What is the bandgap of Pr? It has none, as it is a metal.

PrVO4 is a wide-gap material with a bandgap of around 3.06 eV.